Cs3BAs2
Band-gap energy: 1.8 eV

Cs3Sb
Band-gap energy: 1.6 eV

CsSnIBr2
Band-gap energy: 1.65 eV

Cs2SnCl5.6Br0.4
Band-gap energy: 3.87 eV

CsPbBr0.6Cl2.4
Band-gap energy: 2.79 eV

Cs2SnCl5.11Br0.89
Band-gap energy: 4.42 eV

Cs4PbI6
Band-gap energy: 3.38 eV

CsGdZnS3
Band-gap energy: 3.7 eV

Cs3Bi2Br4.44I4.56
Band-gap energy: 2.13 eV

Cs4MnSb2Cl12
Band-gap energy: 2.98 eV